The band-gap energy is 2.92 eV for KAg₂PS₄, 0.25 eV for Ag₂GeTe₃, 1.72 eV for silver antimony disulfide (AgSbS₂), 0 eV for PrAg₂In, 1.75 eV for Cs1.96K0.04AgBiBr6, 1.98 eV for Ag₂GeS₃, 0.16 eV for magnesium silver antimonide, 2.63 eV for AgGaSiSe₄, 0 eV for Pd₃Ag₂S and 2.8 eV for argentous fluoride (AgF).